The bandgap of Tl4GeS4 is 2.1 eV. What is the bandgap of TlFeTe2? It is about 0.42 eV. HgTlS2 has a 1.28 eV bandgap. TlV6S8 is metallic, so its bandgap is 0 eV. For TlDyP2Se6, the bandgap is 2.03 eV. Take the bandgap of Tl4Sn5S12 to be around 1.51 eV. The bandgap in Tl2Au4S3 amounts to 1.63 eV. Consider Tl4SiS4, which has a bandgap of 2.2 eV. Tl4SiSe4's bandgap is 1.7 eV. Tl3VS4 exhibits a bandgap of around 1.8 eV.